{"formula": "Al2CoO4 (Fd-3m, powder): Relative change of the cubic lattice constant per unit Zn fraction, (1/a)(da/dx), in Co1-xZnxAl2O4 for x from 0 to 1; negative means the cell shrinks as Zn replaces Co", "source": "experimental", "value [1e-3 per unit x]": -2.14}